Laboratory data

| compound | unit cell, measured |
|---|---|
| H5C2SN3O (P21/c, 293 K) | 10.65 Å³ per atom |